The band gap is 0.35 eV for CoAs₂, 0 eV for CoNb₄Si, 0 eV for Co₃B and 0.6 eV for CoGeTe.